Table 2. Band gap of some solids
Material	$E_g$ (eV)
yttrium(III) hydride	2.45
MgY₆Si₂S₁₄	2.26
yttrium disilicide	0
CoIn₈Y₂	0
Cu₃YTe₃	0.72
Y₃Pd	0